Measured properties

C (Fd-3m) by measurement -> Poisson's ratio 0.069
Y2O3 (Ia-3, polycrystal, 99.7% dense) by measurement -> Poisson's ratio 0.3